For H2, the bandgap is approximately 15.0 eV. Ba1.8H2.6I exhibits a bandgap of 3.1 eV.